Mercury(II) bromide is characterized by a bandgap of approximately 3.6 eV. Hg3S2Cl2 is known to have a bandgap of 2.56 eV. Hg2GeTe4's bandgap is 0.4 eV. Consider mercuric sulfide (HgS), which has a bandgap of 2.0 eV. CdHgC4(SN)4 is characterized by a bandgap of 3.27 eV. What is the bandgap of In1.2Ga0.8HgSe4? It is about 1.79 eV. With a bandgap of around 3.27 eV, Cs2HgGe3S8 is a wide-gap material. The bandgap of Cs2HgSe2(H2O)2 is approximately 2.4 eV. It takes around 4.13 eV to lift an electron across the bandgap of mercury(II) sulfate (HgSO4). Take the bandgap of mercurous iodide to be 2.37 eV.